The band gap in Ni2Mo3O8 amounts to about 1.7 eV. The band gap of BMo2 is 0 eV, as it is metallic.